For Ca4Al2O6Fe2As2, the bandgap is zero.

Consider NiMoO4 (C2/m), which has a bandgap of about 2.2 eV.

With a bandgap of approximately 2.5 eV, Eu2SiO4 is a semiconductor.

How wide is the bandgap in Pr3WO6Cl3? It's around 3.34 eV.

For GdFeO3, $E_g$ = 2.21 eV.

MoH2Te2O8 is characterized by a bandgap of approximately 3.39 eV.